{"formula": "Ta3Pd3Te14 (P21/m, monoclinic layered, PdTe2 chains, calorimetric)", "source": "experimental", "Debye temperature [K]": 151.6}
{"formula": "GeBi4Te7 (P-3m1, polycrystal, calorimetric)", "source": "experimental", "Debye temperature [K]": 135.7}